When H6C6BrNO (Pbca, 298 K) is measured, the unit cell is a = 9.09 Å, b = 13.23 Å, c = 11.45 Å, 11.5 Å³ per atom.
Researchers measured Sb (R-3m, A7 (Sb-I), 4 K) and found that its unit cell is a = 4.3 Å.
Researchers measured Re0.5W0.5C (Fm-3m, rocksalt) and found that its unit cell is a = 4.09 Å.
Researchers measured Li0.67CoO2 (R-3m) and found that its unit cell is a = 2.81 Å, c = 14.31 Å.
Researchers measured C6H12 (P21/c, 110 K) and found that its unit cell is a = 5.39 Å.
When Ca2B11H7O22 (P21, 293 K) is measured, the unit cell is 9.2 Å³ per atom.
When Lu0.5Sc0.5MnSi (Pnma, 295 K) is measured, the unit cell is a = 6.72 Å, b = 3.89 Å, c = 7.73 Å.
Researchers measured Lu2O3 (Ia-3, powder, cubic bixbyite, 300 K) and found that its unit cell is a = 10.38 Å.
When Sr2I2O (Ibam, 173 K) is measured, the unit cell is a = 7.41 Å, b = 12.96 Å, c = 6.47 Å, 31.1 Å³ per atom.
Researchers measured CdS (P63mc, film, 190 nm) and found that its unit cell is c = 6.77 Å.
Researchers measured Ru0.76Au0.24 (P63/mmc, nanostructure, 303 K) and found that its unit cell is a = 2.75 Å.
When Hg3Cl2O2 (P21/c) is measured, the unit cell is 19.7 Å³ per atom.
When MgB1.7C0.3 (P6/mmm) is measured, the unit cell is a = 3.04 Å, c = 3.52 Å.
When Ba2MnS3 (Pnma) is measured, the unit cell is a = 8.81 Å, b = 4.3 Å, c = 17.05 Å, 26.9 Å³ per atom.
Researchers measured C9H10O4 (P-1, 100 K) and found that its unit cell is 8.9 Å³ per atom.
Researchers measured AsS (P21/c) and found that its unit cell is 24.6 Å³ per atom.
Researchers measured Li2Ca (Fd-3m) and found that its unit cell is a = 8.86 Å, 28.9 Å³ per atom.
Researchers measured Ba2CdS3 (Pnma) and found that its unit cell is a = 8.91 Å, b = 4.34 Å, c = 17.24 Å, 27.8 Å³ per atom.
When Hf2Ga3 (Fdd2, polycrystal) is measured, the unit cell is a = 9.4 Å, b = 13.63 Å, c = 5.47 Å.
Researchers measured BaMnSb2 (I4/mmm) and found that its unit cell is a = 4.53 Å, c = 24.34 Å, 31.2 Å³ per atom.
When Ba2NaCu3S5 (C2/m, 150 K) is measured, the unit cell is 21.1 Å³ per atom.
Researchers measured RbPO3 (P21/c) and found that its unit cell is 16.5 Å³ per atom.
When C16H12O11U (P-1, 296 K) is measured, the unit cell is 11.1 Å³ per atom.
Researchers measured InH9N3Cl3 (P-1, 293 K) and found that its unit cell is 12.1 Å³ per atom.